formula	unit cell (experimental)
Ca3Ga4O9 (Cmm2)	a = 14.358 Å, b = 16.825 Å, c = 5.321 Å, 13.39 Å³ per atom
B11SeCl11 (P21, 120 K)	20.80 Å³ per atom
CuH6AuC5N3O (P21/c, 273 K)	12.58 Å³ per atom
ThP (Fm-3m)	a = 5.824 Å, 24.69 Å³ per atom
YSn1.14Ge0.86 (Cmcm, 120 K)	a = 4.251 Å, b = 16.296 Å, c = 4.063 Å
Rb2CoF6 (Fm-3m)	a = 8.46 Å, 16.82 Å³ per atom
LiReO4 (P-1)	14.47 Å³ per atom
DyAgSn2 (Pm-3m)	a = 4.531 Å
InHg (R-3m)	a = 3.576 Å, c = 13.068 Å, 24.12 Å³ per atom
H8PtC6N2Cl2 (P2/c, 296 K)	11.66 Å³ per atom
MgZn6Se7 (F-43m)	a = 5.701 Å
NaMoF6 (Fm-3m)	a = 8.194 Å, 17.19 Å³ per atom
PdRhO2 (R-3m, 295 K)	a = 3.025 Å
Ce2B5H9C4O15 (Cc, 293 K)	9.95 Å³ per atom
Tb16B4Br23 (C2/m)	28.26 Å³ per atom
Zn8Au5 (I-43m)	a = 9.27 Å, 15.32 Å³ per atom
Co3Sn0.8In1.2S2 (R-3m)	a = 5.316 Å, c = 13.545 Å
Ca3Co1.8Mn0.2O6 (R-3c)	a = 9.094 Å, c = 10.439 Å
Rh0.95Pb2 (I4/mcm, 295 K)	a = 6.707 Å, c = 5.862 Å
KAuSe2 (P4/mbm)	a = 7.699 Å, c = 3.665 Å, 27.16 Å³ per atom
P2HNF4 (P21/c)	15.32 Å³ per atom
Na3CuPCO7 (P21/m, powder)	a = 9.01 Å, b = 6.44 Å, c = 5.17 Å
LaAl2 (Fd-3m, powder)	a = 8.149 Å
NaCa9CoP7O28 (R3c)	a = 10.351 Å, c = 37.073 Å, 12.46 Å³ per atom
EuFeAsF (Cmme, powder, orthorhombically distorted ZrCuSiAs-type (1111), 1.5 K)	a = 5.592 Å, b = 5.633 Å, c = 8.881 Å
SmCrO3 (Pnma, powder)	a = 5.488 Å, b = 7.626 Å, c = 5.354 Å
CuGa0.8Al0.2O2 (Pna21)	a = 5.44 Å, b = 6.589 Å, c = 5.26 Å
CuNb3O8 (P21/c, powder)	c = 15.367 Å
Mn0.85Co0.15NiGe (P63/mmc)	a = 4.069 Å, c = 5.343 Å
CePO4 (P21/c)	12.34 Å³ per atom
PH6C2SN3O4 (Cc, 120 K)	10.65 Å³ per atom
Mn2PHO3F2 (Pnma, 100 K)	a = 7.561 Å, b = 10.234 Å, c = 5.516 Å, 11.86 Å³ per atom